| Crystal | Bandgap (eV) |
|---|---|
| Ta3Rh | 0 |
| lithium orthotantalate (Li3TaO4) | 4.65 |